| composition | isomer shift [mm/s], lab-measured |
|---|---|
| Fe2VGa (Fm-3m, against α-iron, at room temperature, by Mössbauer spectroscopy, on a polycrystal, for Fe) | 0.16 |